Band gap
- Ba3Ta2Se9: 1.6 eV
- tin hexaselenohypodiphosphate: 1.73 eV